Values from experiment

composition & method & unit cell \\
\hline
LuHSe (P-6m2) & experiment & c = 3.824 Å \\
Ba3GeO (Pnma, ceramic, orthorhombic inverse perovskite, 300 K) & experiment & a = 7.592 Å, b = 10.732 Å, c = 7.559 Å \\
SrCeCuS3 (Pnma) & experiment & a = 8.139 Å, b = 4.059 Å, c = 15.966 Å \\
C22H18N4O6S2 (P21/c, 123 K) & experiment & b = 5.086 Å \\
La2B5H9C4O15 (Cc, 293 K) & experiment & 10.03 Å³ per atom \\
Pr9Sb5O5 (P4/n, 296 K) & experiment & a = 10.22 Å, c = 9.151 Å, 25.15 Å³ per atom \\
K2SrTh2Mo6O24 (P-1, 293 K) & experiment & 14.57 Å³ per atom \\
CoAl0.1Fe1.9O4 (Fd-3m) & experiment & a = 8.376 Å \\
PdO (P42/mmc) & experiment & a = 3.043 Å, c = 5.336 Å \\
CsSn2Cl5 (I4/mcm) & experiment & a = 8.153 Å, c = 14.882 Å \\
HoNiSb (F-43m) & experiment & a = 6.29 Å, 20.74 Å³ per atom \\
YMnO3 (P63cm) & experiment & a = 6.148 Å, c = 11.443 Å, 12.49 Å³ per atom \\
Ca2CdP2 (Cmc21) & experiment & a = 4.207 Å, b = 16.12 Å, c = 7.064 Å \\
C8H18N4O6 (P21/c, 200 K) & experiment & a = 7.794 Å, b = 6.448 Å, c = 13.655 Å \\
ThGa (Pnma) & experiment & a = 16.346 Å, b = 4.136 Å, c = 6.053 Å, 25.58 Å³ per atom \\
HfAl3 (I4/mmm) & experiment & a = 3.99 Å, c = 17.15 Å \\
C8H4F4IN2 (P-1, 150 K) & experiment & 13.05 Å³ per atom \\
La2InCuSe5 (Pnma, 295 K) & experiment & a = 12.051 Å, b = 4.122 Å, c = 17.58 Å, 24.26 Å³ per atom \\
CrCl2 (Pnnm) & experiment & a = 6.621 Å, b = 5.957 Å, c = 3.48 Å \\
AsS2 (P21) & experiment & a = 7.916 Å, b = 9.937 Å, c = 7.118 Å \\
EuBr3 (Cmcm, powder) & experiment & a = 4.012 Å \\
C10H3F4N3O3 (P-1, 173 K) & experiment & 11.23 Å³ per atom \\
Sm2In0.57Li0.43Ge2 (P4/mbm, Mo2FeB2-type tetragonal, 300 K) & experiment & a = 7.383 Å, c = 4.27 Å \\
C2H4ON3 (P21/c, 295 K) & experiment & 8.93 Å³ per atom \\